How wide is the band gap in chromium tantalate (CrTaO4)? It's 2.82 eV.

$E_g$(chromium diantimonide) = 0.16 eV.